Reported measurements

Experiments find that BH12C2I3N2 (P21/m, 93 K) has a unit cell of 13.89 Å³ per atom.
Experiments find that CeTiGe (I4/mmm, polycrystal) has a unit cell of a = 4.149 Å, c = 15.909 Å.